OsNb3 is a metallic conductor, and has no band gap.

PrOs4P12 is metallic, so its band gap is 0 eV.

The valence and conduction bands of OsS2 are separated by approximately 2.0 eV.

Os3Th7 is a metal, with no band gap.

The band gap in NaOsO3 amounts to 0.1 eV.

Take the band gap of OsAsS to be 1.3 eV.